| Crystal | Band gap (eV) |
|---|---|
| Cd2P3I | 1.74 |
| CsCdYSe3 | 2.54 |